## Fe0.25Co0.75Sb2O4 (P42/mbc, 300 K)
Measured results
unit cell: a = 8.527 Å, c = 5.927 Å

## Li2GaRh (F-43m)
Measured results
unit cell: a = 6.032 Å

## CuI (P-3m1, nanostructure, 1 layer, 295 K)
Measured results
unit cell: a = 4.19 Å

## C15H13Cl4N3Zn (Imm2, 293 K)
Measured results
unit cell: a = 7.024 Å, b = 13.676 Å, c = 9.398 Å, 12.54 Å³ per atom

## K4Ti2PO4F9 (P21/c, 298 K)
Measured results
unit cell: 15.61 Å³ per atom

## C7H5I2O2Re (C2/m, 293 K)
Measured results
unit cell: 15.91 Å³ per atom

## CuInS1.2Se0.8 (I-42d, 300 K)
Measured results
unit cell: a = 5.622 Å, c = 11.315 Å

## ZnS (R3m)
Measured results
unit cell: a = 3.83 Å, c = 46.88 Å, 19.85 Å³ per atom